Experimental results

compound	value (lab-measured) [nm]
ZrO2 (P21/c, powder): Approximate centre wavelength of the strong absorption band that V adds below the host's absorption edge in monoclinic Zr1-xVxO2, x = 0.015 to 0.1 (a band maximum, not a band gap)	400
W2C (P-31m): Measured lattice constant a of the unchanged trigonal P-31m (epsilon-Fe2N type) form of W2C, the reference for its Pbcn and P-3m1 forms	0.519
NiO (R-3m, film): Lattice parameter of the cubic rock-salt cell (not hexagonal axes) of NiO with nominally 2 at.% Al, against 0.417 nm for the undoped film; the series scatters with no steady trend	0.416
Cr (Im-3m, film, 7.3 nm, (110) face): Period of the charge-density wave seen on the (110) surface of a Cr island 7.3 nm thick on W(110); it is shorter than the 5.23 nm found where the same island is 3.7 nm thick	4.96
TiAl (P4/mmm): Basal edge a of the four-atom face-centred L1_0 cell (sqrt(2) times the primitive a) of TiAl with 13.7 at.% Zr and 46.3 at.% Al; Zr-free TiAl has 0.4000 nm	0.4095
CdS (P63mc, nanostructure): Centre wavelength of the in-gap photoluminescence band attributed to Sn(IV) trap states in lightly Sn-doped wurtzite CdS nanowires (Sn below the EDS detection limit), whose near-band-edge emission lies at 520 nm	609
CaS (Fm-3m, powder, 15 K): Peak wavelength of the blue photoluminescence band that the authors attribute to sulfur vacancies in undoped CaS (prompt emission in the first 50 ns after 266 nm excitation, at 15 K; vacancies confirmed by EPR, amount not given)	420
Al2O3 (R-3c, powder): Wavelength of the shorter-wavelength maximum of the two-peaked visible absorption band assigned to Mn3+ in Mn-doped corundum (a transition of the dopant, not the band edge; at most 0.05% Mn in the growth medium)	497
MgTiO3 (R-3, nanostructure, 83 K): Peak wavelength of the broad 4T2 to 4A2 emission band of the Cr3+ dopant (an internal d-d transition, not the band gap) in MgTiO3 with 0.1% of Mg replaced by Cr, at 83 K	835
MgMoO4 (C2/m, 295 K): Peak wavelength of the lower-energy Cr3+ d-d absorption band (4A2 to 4T2, a transition within the dopant ion, not a band edge) in MgMoO4 with 0.48 at% Cr on Mg sites, at room temperature, light polarised along the Ng optical axis	705
Fe (Fm-3m, film, (110) face): Approximate thickness up to which fcc Fe stays coherently strained (slight biaxial tension in the (110) plane, in-plane lattice that of Cu, misfit under about +1%) on Cu(110); a bcc-like phase is seen by 1.6 nm	0.8
TiAl (P4/mmm): Basal edge a of the four-atom face-centred L1_0 cell (sqrt(2) times the primitive a) of TiAl with 13.4 at.% Zr and 46.7 at.% Al; Zr-free TiAl has 0.4000 nm	0.41051
TiAl (P4/mmm): Basal edge a of the four-atom face-centred L1_0 cell (sqrt(2) times the primitive a) of TiAl with 4.8 at.% Zr and 46.3 at.% Al; Zr-free TiAl has 0.4000 nm	0.40443
FeRh (Pm-3m, film, (001) face): Thickness that adds no magnetic signal in the high-temperature ferromagnetic phase of uncapped (001) FeRh films on MgO, from extrapolating the peak magnetisation of 2.5 to 10 nm films to zero (uncertainty 0.15 nm)	1.76
ZrCu (Pm-3m): Lattice constant a of the monoclinic Cm martensite (16-atom cell, unique axis b) formed by quenching CsCl-type CuZr	0.6336
TiS3 (P21/m): Wavelength of the excitonic maximum on the absorption edge at the Zr-rich end of the Ti1-xZrxS3 series (0 < x < 1); it shifts monotonically to this value from 960.0 nm at the Ti-rich end, that is to higher energy, as Zr replaces Ti	500